TaB
Energy gap: 0 eV

(K3I)SmB12(GaS4)3
Energy gap: 2.35 eV

BaPd(SeO3)2
Energy gap: 2.15 eV

Ba2AlSbS5
Energy gap: 2.57 eV

BaMgF4
Energy gap: 9.5 eV

Ba2As2S5
Energy gap: 2.02 eV